Pr₂Ru₂O₇ possesses a band gap of around 0.25 eV. The band gap of Pr0.5Sr0.5MnO3 is about 0.3 eV.